## Fe2.5Mn0.5Sn0.95Sb0.05 (P63/mmc)
Measured results
unit cell: a = 5.479 Å, c = 4.367 Å

## Pd (Fm-3m, powder, face-centred cubic, 293.15 K)
Measured results
unit cell: a = 3.89 Å

## NaLi2BP2O8 (P-1, 293 K)
Measured results
unit cell: 10.50 Å³ per atom

## GeP2H16C6Cl2 (C2/c, 120 K)
Measured results
unit cell: 10.77 Å³ per atom

## Zn0.97Cd0.03O (P63mc, doped, wurtzite)
Measured results
unit cell: c = 5.201 Å

## Os4C13S2O12 (P-1)
Measured results
unit cell: 17.32 Å³ per atom

## Co2Ni0.8Al0.2O4 (Fd-3m, nanostructure)
Measured results
unit cell: a = 8.08 Å

## U (Im-3m)
Measured results
unit cell: a = 3.542 Å, 22.22 Å³ per atom

## Fe2(SO4)3 (R-3, powder)
Measured results
unit cell: a = 8.232 Å, c = 22.17 Å

## MnH16C3N2Cl4O2 (P-1, 100 K)
Measured results
unit cell: 10.53 Å³ per atom

## H8C4Cl2O (C2/c, 200 K)
Measured results
unit cell: 12.37 Å³ per atom

## SrIrIn2 (Cmcm, powder)
Measured results
unit cell: a = 4.348 Å, b = 11.026 Å, c = 7.986 Å

## Fe1.5Mn1.5Sn0.85Sb0.15 (P63/mmc)
Measured results
unit cell: a = 5.532 Å, c = 4.419 Å

## Cs4Au6S5 (P31m)
Measured results
unit cell: c = 5.29 Å

## BiF3 (P-43m)
Measured results
unit cell: a = 5.85 Å, 12.51 Å³ per atom

## Cu3SbS4 (I-42m, ceramic, tetragonal famatinite, 300 K)
Measured results
unit cell: a = 5.384 Å, c = 10.762 Å